Consider CdSiO3, which has a band gap of approximately 5.1 eV. Take the band gap of Ba2B5O9Cl to be about 6.56 eV. The accepted value for the band gap of BaZr0.92Fe0.08O3 is around 3.2 eV. What is the band gap of Sr2MnGe2OS6? It is 3.2 eV. TbV2BiO8 is a semiconductor. Its band gap is 2.62 eV. The accepted value for the band gap of Na2IrO3 is 0.42 eV. The valence and conduction bands of Li2PdO3 are separated by approximately 2.29 eV. For SrBiClO2, the band gap is 3.5 eV. For Ba2YNbO6, Eg = 3.8 eV. LiMgP0.83V0.17O4 is a wide-gap material. Its band gap is 3.9 eV.